YbCuAl
Band gap: 0 eV

LuCu₂Si₂
Band gap: 0 eV

Cu₃TbS₃
Band gap: 1.62 eV

EuCu₅
Band gap: 0 eV

YCuOSe
Band gap: 2.58 eV

MnCu₂GeSe₄
Band gap: 1.48 eV

Cu2GeS0.6Se2.4
Band gap: 1.07 eV

Ca₂CuO₃
Band gap: 1.7 eV

Cu1.96Zn0.99Ge0.28Si0.74Se4
Band gap: 1.86 eV

CuAl0.5Ga0.5Se2
Band gap: 2.21 eV